Table 5. Band-gap energy of some solids
Material	Eg (eV)
MgGeO3	5.68
Ti0.95Zr0.05O2	2.81
K2Ti6O13	3.5
Ce4Se3O4	1.69
Bi2ClIO2	1.86
LaZnAsO	1.5